It takes about 2.23 eV to lift an electron across the gap of NaAsS2. Niobium diarsenide is a metal ($E_g$ = 0 eV). RbSnAsS5 and GaP0.8As0.2 have gaps of 2.07 and 2.2 eV, respectively.